Values from experiment

NaBr (Fm-3m, elastic) by measurement -> Debye temperature 225 K
YNi2B2C (I4/mmm, elastic, 77 K) by measurement -> Debye temperature 501 K
Ca2PtGe3 (P6/mmm, calorimetric) by measurement -> Debye temperature 305 K
La3Pd4Si4 (Immm, polycrystal, calorimetric) by measurement -> Debye temperature 280 K
ZrV2 (Fd-3m, polycrystal, elastic, 295 K) by measurement -> Debye temperature 230 K
RhGe (P213, calorimetric) by measurement -> Debye temperature 357 K
PuRh2 (Fd-3m, calorimetric) by measurement -> Debye temperature 190 K
In0.973Te (Fm-3m, calorimetric) by measurement -> Debye temperature 162 K
NbIr2B2 (Cc, polycrystal, calorimetric) by measurement -> Debye temperature 274 K
ZrCo (Pm-3m, polycrystal, elastic, 3 K) by measurement -> Debye temperature 347 K
AlBMo (Cmcm, from the low-temperature heat capacity, on a polycrystal) by measurement -> Debye temperature 676 K
LiTi2O4 (Fd-3m, ceramic, normal spinel, calorimetric) by measurement -> Debye temperature 657 K